FeAsSe is a semiconductor. Its band gap is approximately 0.6 eV.

Consider GaS0.37Se0.63, which has a band gap of about 2.24 eV.